compound	value (measured) [% of Pb sites]
TePb (Fm-3m, polycrystal): Lower bound on the solubility limit of Al replacing Pb in PbTe (nominal x in Pb1-xAlxTe, ingots annealed at 800 degC); the limit is inferred to lie between 0.5% and 1%, as the Hall carrier concentration saturates and unbonded Al appears at 1%	0.5